Table 8. Gap of some solids
Material	$E_g$ (eV)
Cs2HgSn3S8	2.72
SnS1.7Se0.3	1.87